Experimental results

In the laboratory, Rb2TiSi6O15 (Cc) shows a unit cell of 14.1 Å³ per atom. In the laboratory, ErSnPd2 (Fm-3m) shows a unit cell of a = 6.69 Å, 18.7 Å³ per atom. According to lab measurements, Mn3RhGe (P213, powder, 300 K) has a unit cell of a = 6.62 Å. In the laboratory, Y11Pd4In9 (Cmmm, powder) shows a unit cell of a = 14.52 Å, b = 21.85 Å, c = 3.65 Å. In the laboratory, SrDy2Al2O7 (I4/mmm) shows a unit cell of a = 3.71 Å, c = 19.57 Å. In the laboratory, Ba2YbSbO6 (Fm-3m, powder) shows a unit cell of a = 8.37 Å. According to lab measurements, Fe0.6Ni0.4 (Fm-3m) has a unit cell of a = 3.6 Å. According to lab measurements, Cs3Mg2Cl7 (I4/mmm) has a unit cell of a = 5.05 Å, c = 26.3 Å, 27.9 Å³ per atom.